Some typical values of the band gap are 0.86 eV for Ge0.8Si0.2, 0 eV for Ca₂Al₃Si₄, 2.34 eV for KYbSiS₄, 1.41 eV for Cu2.10Zn1.02Ge0.77Si0.20Se4, 1.78 eV for Cu1.95Zn1.00Ge0.37Si0.64Se4 and 0 eV for SrAlSi.